What is the band gap of ZnTiO3? It is 3.1 eV. ZnAg is a metallic conductor, and has no band gap. How wide is the band gap in Sr2Ni0.4Zn0.6TeO6? It's 3.86 eV. Sr2ZnSn2OS6 is characterized by a band gap of 3.52 eV.